Sb₅O₇I is a wide-gap material whose energy gap is 3.3 eV. Tl₂TeI₆ is characterized by an energy gap of 1.47 eV. For AgH₃C₄IN, E_g = 2.92 eV. Silver periodate (AgIO₄) is known to have an energy gap of approximately 1.69 eV.